Values from experiment

formula & method & unit cell \\
\hline
RbPrSe2 (R-3m, 153 K) & experiment & a = 4.35 Å, c = 23.66 Å \\
Ni0.78Cu0.2Al1.018 (Pm-3m) & experiment & a = 2.9 Å \\